Task: give the experimental result for Sr2FeO4 (I4/mmm, powder, 300 K).
Answer: unit cell a = 3.863 Å, c = 12.391 Å

Q: What unit cell has been measured for C13H8F2O (C2/c, 295 K)?
A: 10.87 Å³ per atom.

Q: What unit cell has been measured for Tb2MnCoO6 (P21/c, powder, 295 K)?
A: a = 5.278 Å, b = 5.584 Å.

Task: give the experimental result for CaAl2SiO6 (C2/c).
Answer: unit cell a = 9.619 Å

Q: What unit cell has been measured for BaHoFeCuO5 (P4mm)?
A: a = 3.875 Å, c = 7.657 Å.

Task: give the experimental result for La0.437Li0.437Sr0.125TiO3 (Pm-3m).
Answer: unit cell a = 3.88 Å

Task: give the experimental result for C3H4O3N (P-1, 120 K).
Answer: unit cell 8.84 Å³ per atom

Task: give the experimental result for Ca0.82Y0.18F2.18 (Fm-3m, 293 K).
Answer: unit cell a = 5.499 Å